Table 1. Forbidden gap of some solids
Material	Eg (eV)
GePtYb	0
BaPt2Sb2	0